Forbidden gap
- barium bromide fluoride: 8.3 eV
- Hg3Te2Br2: 2.7 eV
- Cs3Bi0.8Sb1.2Br9: 2.45 eV
- CsSnBr2Cl: 2.1 eV
- CsPbBr1.2Cl1.8: 2.65 eV
- RbPb2Cl2Br3: 3.62 eV
- titanium oxybromide (TiOBr): 1.65 eV
- Cs2SnCl4.86Br1.14: 4.03 eV
- cesium cadmium bromide (CsCdBr3): 4.1 eV
- Zn2NBr: 3.28 eV